Reported measurements

- Cr2Se3 (R-3, from the magnetic susceptibility, on a polycrystal): Curie-Weiss temperature (experimental) -158.6 K
- CeMg2Cu9 (P63/mmc, a mean over directions, from the magnetic susceptibility, on a single crystal): Curie-Weiss temperature (experimental) -12 K